Table 9. Forbidden gap of some solids
Material	E_g (eV)
K2HgSnSe4	2.01
KC8	0
KSb	0.9
KCl	8.5
K4GeSe4	2.46
K2Ti4O9	3.54